The valence and conduction bands of InSe are separated by about 1.25 eV.

CdAlInS4 has a 3.2 eV bandgap.

Ga0.877In0.123As0.112Sb0.888 and Tl2InGaTe4 have bandgaps of 0.58 and 0.88 eV, respectively.